U₆Ni has no band gap: it is a metal.

UAuCu₄ is a metallic conductor, and has no band gap.

What is the band gap of UPt₄Ge₁₂? It has none, as it is a metal.

Another example is U₃Bi₄Ni₃, with a band gap of 0.1 eV.